FeAgO2
Band gap: 1.82 eV

strontium orthovanadate (Sr3V2O8)
Band gap: 3.75 eV

Ca5Mg4(VO4)6
Band gap: 2.59 eV

Bi5O7I
Band gap: 2.59 eV

lanthanum scandate
Band gap: 6.0 eV

C7H8N2O2
Band gap: 2.49 eV